{"formula": "Mn(GaSe2)2 (I-4, 300 K): Mode Grüneisen parameter (-dln ω/dln V) at 300 K of the E Raman mode numbered 11 of the 13 between 60 and 300 cm-1; for a change of volume (hydrostatic, not biaxial strain); positive means the mode stiffens on compression", "source": "measured", "value [dimensionless]": 1.1}